The bandgap of AuAl is 0 eV, as it is metallic.

What is the bandgap of AuIn? It has none, as it is a metal.

AuTh2 has no bandgap: it is a metal.

Au5Ba has no bandgap: it is a metal.

AuIn5Te8 (E_g = 0.77 eV) is a semiconductor.

Cs2Au2Br6 is characterized by a bandgap of 1.6 eV.